Table 3. Band gap of some solids
Material	E_g (eV)
Cu0.88Ag0.1InTe2	0.96
NaInO2	3.9
InSbSe3	1.1
Mg2In	0
NaInS2	2.3
AgIn0.95Sn0.05O2	2.05